| Material | E_g (eV) |
|---|---|
| YTiO₃ | 1.0 |
| Ti | 0 |
| KTiNbO₅ | 3.6 |
| TiSnO₃ | 1.82 |
| Ti₃AlC₂ | 0 |
| Ti0.875V0.125O2 | 2.59 |